Experimental results

Sn2SbS2I3 (Cmcm, powder) was studied experimentally, and its unit cell equals a = 4.272 Å, b = 14.075 Å, c = 16.46 Å.

As measured, Ba4NaGe3S10Cl (P63, 293 K) is found to have a unit cell of a = 9.765 Å, c = 12.058 Å, 26.21 Å³ per atom.

As measured, EuPdPb (Pnma, powder) is found to have a unit cell of a = 7.519 Å, b = 4.758 Å, c = 8.271 Å.

Ce2Ni7P4 (Pmn21, 293 K) was studied experimentally, and its unit cell equals a = 3.777 Å, b = 9.223 Å, c = 10.413 Å, 13.95 Å³ per atom.

Li2P7H27N9 (P-1, 123 K) was studied experimentally, and its unit cell equals 11.38 Å³ per atom.

NaLaSiS4 (P21/c, 221 K) was studied experimentally, and its unit cell equals a = 9.314 Å.

As measured, Ni2P (P-62m, powder) is found to have a unit cell of a = 5.865 Å, c = 3.387 Å.

ZnH2O2 (P212121, 298 K) was studied experimentally, and its unit cell equals a = 4.909 Å, b = 5.146 Å, c = 8.488 Å, 10.72 Å³ per atom.